| Compound | Bandgap (eV) |
|---|---|
| Cs2SnI3.18Br2.82 | 1.52 |
| Cu2HgSnSe4 | 0.17 |